formula, source, resistivity [μΩ cm]
"EuNi2Sb2 (P4/nmm, in the basal plane, 300 K)", lab-measured, 54
"Mn (I-43m, polycrystal, 293 K)", lab-measured, 144
"Y(FeGe)2 (I4/mmm, in the basal plane, 295 K)", lab-measured, 200
"Pt (Fm-3m, polycrystal, 293 K)", lab-measured, 10
"Fe0.965Pd4.035 (Fm-3m, 295 K)", lab-measured, 60